Table 5. Band gap of some solids
Material	$E_g$ (eV)
BaGa₂SiSe₆	2.88
PbGa₂S₄	2.38
Ga0.999Eu0.001N	3.39
RbGaGeS₄	3.26
TlGaS₂	2.45
YGa₂	0
Ga₂GeSnSe₆	1.98
Zn0.07Ga0.93N0.93O0.07	2.89
Mn₃Ga	0
GaTe	1.66